Y₄GaSbS₉ is a semiconductor with a band gap of 2.06 eV. The conduction band of Cu0.68Ga0.64Ge0.35S2 lies around 2.3 eV above its valence band. Ga₂Sn₂S₅ possesses a band gap of 2.14 eV. The accepted value for the band gap of CuGaSnSe₄ is approximately 1.42 eV. The valence and conduction bands of In1.6Ga0.4HgSe4 are separated by about 1.69 eV. Gallium mononitride (GaN) exhibits a band gap of about 3.4 eV. The band gap in Ga2Se0.3Te2.7 amounts to 1.15 eV. For GaPt, the band gap is zero. $E_g$(GaAs0.25Sb0.75) = 0.68 eV. CuGaSSe has a 2.08 eV band gap.